Some typical values of the band gap are 2.24 eV for Sr₂FeGe₂S₆O, 1.95 eV for K₂FeGe₃Se₈, 2.04 eV for Cs₂MgGe₃Se₈, 2.2 eV for Cu2ZnSn0.1Ge0.9S4, 0 eV for ScPdGe and 3.27 eV for Li0.5Zn0.5Ge1.5Ga0.5N3.